Experimental results

KLiSO4 (P63, powder, at 589 nm, along c) by measurement -> refractive index 1.469
BN (P63/mmc, at 250 nm, hexagonal layered (hBN), in the basal plane) by measurement -> refractive index 2.75